Values from experiment

Experiment gives C7H5ClO3 (P21/c, 120 K) a unit cell of a = 3.724 Å, b = 14.418 Å, c = 12.916 Å.
Experiments find that K2CuH4Cl4O2 (P42/mnm) has a unit cell of a = 7.45 Å, c = 7.88 Å, 16.82 Å³ per atom.
Experiment gives Cd0.925Zn0.075S (P63mc) a unit cell of a = 4.126 Å, c = 6.672 Å.
Experiments find that B2O (P-3m1) has a unit cell of a = 2.879 Å, c = 7.052 Å, 8.44 Å³ per atom.
Experiment gives Ag2ZnGaF7 (Imma, powder) a unit cell of a = 7.303 Å, b = 10.32 Å, c = 7.688 Å.
Experiments find that Lu(Fe2Ge)2 (Pnnm, polycrystal, 1.5 K) has a unit cell of c = 3.869 Å.
Experiment gives TbNiAl (P-62m, polycrystal) a unit cell of a = 6.999 Å, c = 3.879 Å.
Experiments find that W6CCl16 (Pnma) has a unit cell of a = 16.637 Å, b = 12.958 Å, c = 9.797 Å, 22.96 Å³ per atom.